formula, source, value [Se fraction y on the S site]
"NiS (P63/mmc): Critical Se content in NiAs-type NiS1-ySey at which the first-order transition from the Pauli-paramagnetic metal to the antiferromagnetic, less conductive state, whose temperature falls as y rises, is suppressed to liquid-helium temperature", lab-measured, 0.133